Reported measurements

NiTe (P63/mmc): Approximate Ni vacancy fraction x in Ni(1-x)Te at which, with rising x, randomly distributed vacancies (NiAs type) begin to order into alternate Ni layers (CdI2 type), in a second-order-type transition by measurement -> value 0.25 Ni vacancies per formula unit